Experimental results

Q: What transverse speed of sound has been measured for InGeTe3 (R-3, polycrystal)?
A: 1.452 km/s.

Task: give the experimental result for Cu (Fm-3m, 298 K).
Answer: transverse speed of sound 2.298 km/s

Task: give the experimental result for Mg3Bi2 (P-3m1).
Answer: transverse speed of sound 1.52 km/s

Q: What transverse speed of sound has been measured for Cu2.88Ag0.12SbSe4 (I-42m, 95.9% dense, 295 K)?
A: 1.989 km/s.

Task: give the experimental result for Zr (P63/mmc, polycrystal, 298 K).
Answer: transverse speed of sound 2.403 km/s

Task: give the experimental result for SnO2 (P42/mnm).
Answer: transverse speed of sound 3.809 km/s

Q: What transverse speed of sound has been measured for Cu4Sn7S16 (R-3m, ceramic, 99% dense, rhombohedral, 300 K)?
A: 2.485 km/s.

Task: give the experimental result for U3Si2 (P4/mbm, polycrystal, 96% dense, 300 K).
Answer: transverse speed of sound 2.31 km/s

Task: give the experimental result for Cu (Fm-3m, polycrystal).
Answer: transverse speed of sound 2.33 km/s

Q: What transverse speed of sound has been measured for In4Se3 (Pnnm, polycrystal)?
A: 1.81 km/s.

Q: What transverse speed of sound has been measured for Mg2GeO4 (Pnma, polycrystal, 98.3% dense, 293 K)?
A: 4.22 km/s.

Q: What transverse speed of sound has been measured for V2AlC (P63/mmc, by ultrasonic pulse echo, on a polycrystal)?
A: 4.91 km/s.

Task: give the experimental result for SrRuO3 (Pnma, polycrystal, 295 K).
Answer: transverse speed of sound 3.083 km/s

Task: give the experimental result for Cu2CoHf3S8 (Fd-3m, ceramic, 95% dense, thiospinel, 298 K).
Answer: transverse speed of sound 2.172 km/s

Q: What transverse speed of sound has been measured for MgSiO3 (Pbca)?
A: 4.9 km/s.

Q: What transverse speed of sound has been measured for CrGeTe3 (R-3, polycrystal)?
A: 1.521 km/s.

Q: What transverse speed of sound has been measured for B4C (R-3m, polycrystal)?
A: 8.9 km/s.

Task: give the experimental result for FeSiO3 (Pbca, 295 K).
Answer: transverse speed of sound 3.605 km/s

Q: What transverse speed of sound has been measured for MgO (Fm-3m, 295 K)?
A: 6.03 km/s.

Task: give the experimental result for CuCdInSe3 (F-43m, 295 K).
Answer: transverse speed of sound 1.845 km/s

Q: What transverse speed of sound has been measured for GdScO3 (Pnma)?
A: 3.554 km/s.

Task: give the experimental result for Tb (P63/mmc).
Answer: transverse speed of sound 1.69 km/s

Q: What transverse speed of sound has been measured for CaZn2Sb2 (P-3m1, on a polycrystal)?
A: 2.09 km/s.

Q: What transverse speed of sound has been measured for CrAgSe2 (R3m, at room temperature, by the ultrasonic pulse-echo method)?
A: 1.78 km/s.

Task: give the experimental result for Zr0.7Ti0.3 (P63/mmc, 298 K).
Answer: transverse speed of sound 2.391 km/s

Task: give the experimental result for Be (P63/mmc, polycrystal).
Answer: transverse speed of sound 8.97 km/s

Q: What transverse speed of sound has been measured for Cu2Ga0.1Ge0.9Se3 (Imm2, 295 K)?
A: 1.98 km/s.

Task: give the experimental result for ZrN0.935 (Fm-3m).
Answer: transverse speed of sound 4.919 km/s

Task: give the experimental result for Fe2SiO4 (Fd-3m, polycrystal, 96.5% dense, 293 K).
Answer: transverse speed of sound 3.93 km/s

Task: give the experimental result for Mn2GeO4 (Imma, polycrystal, 97.9% dense).
Answer: transverse speed of sound 3.68 km/s

Task: give the experimental result for NaCl (Fm-3m, 295 K).
Answer: transverse speed of sound 2.607 km/s